arsenic(III) selenide
Energy gap: 2.1 eV

K₂Cd(SeO₃)₂
Energy gap: 4.77 eV

Pb₂Nb₂Se₄O₁₅
Energy gap: 3.15 eV

GaS0.37Se0.63
Energy gap: 2.24 eV

Ba₃SnSb₂Se₈
Energy gap: 0.97 eV

zinc selenogallate (ZnGa₂Se₄)
Energy gap: 2.2 eV

PbTe0.45Se0.35S0.2
Energy gap: 0.34 eV

zirconium(IV) selenide
Energy gap: 1.2 eV

CsHgSbSe₃
Energy gap: 1.65 eV

thallium arsenic selenide (Tl₃AsSe₃)
Energy gap: 1.3 eV